YbMo6Se8 is a metallic conductor, and has no band gap.

Ytterbium nickel borocarbide (YbNi2B2C) is a metallic conductor, and has no band gap.

The band gap of YbC6 is 0 eV, as it is metallic.

The band gap of YbPd2Sn is 0 eV, as it is metallic.

What is the band gap of YbInCu4? It has none, as it is a metal.

Yb2Ni12P7 is a metallic conductor, and has no band gap.